Experimental results

formula	unit cell (measured)
Pr2Sn2O7 (Fd-3m, powder)	a = 10.6 Å